GdV2BiO8
Band gap: 2.6 eV

Fe1.4Ga0.6O3
Band gap: 2.46 eV